| Compound | E_g (eV) |
|---|---|
| Nb3S4 | 0 |
| barium metaniobate (BaNb2O6) | 3.77 |
| Cu3NbS3.4Se0.6 | 2.44 |
| Nb3As | 0 |